Researchers measured ErPt3 (Pm-3m, powder) and found that its unit cell is a = 4.052 Å.
Researchers measured GeH4 (P212121, powder, 5 K) and found that its unit cell is a = 7.356 Å, b = 8.159 Å, c = 4.539 Å.
When Ce2Si2O7 (P41) is measured, the unit cell is a = 6.796 Å, c = 24.728 Å, 12.98 Å³ per atom.
Researchers measured KCa9CoP7O28 (R3c) and found that its unit cell is a = 10.402 Å, c = 37.009 Å, 12.56 Å³ per atom.
When LiMn1.75Ti0.25O4 (Fd-3m) is measured, the unit cell is a = 8.257 Å.
When CaMg2Sb2 (P-3m1, polycrystal) is measured, the unit cell is a = 4.649 Å, c = 7.561 Å.
Researchers measured Sr2NbAlO6 (Fm-3m, powder, 295 K) and found that its unit cell is a = 7.779 Å.
When Zr0.49Hf0.51NiSn (F-43m) is measured, the unit cell is a = 6.101 Å.
When Cu3P15I2 (P21/c) is measured, the unit cell is 22.03 Å³ per atom.
Researchers measured RbInMo2O8 (Pnma) and found that its unit cell is a = 15.1 Å, b = 5.858 Å, c = 8.89 Å, 16.38 Å³ per atom.
When Ba2Ta6Te2O21 (C2/m) is measured, the unit cell is 14.48 Å³ per atom.
Researchers measured LiTa3(Bi2O7)2 (C2/c) and found that its unit cell is a = 13.016 Å, b = 7.583 Å, c = 12.226 Å.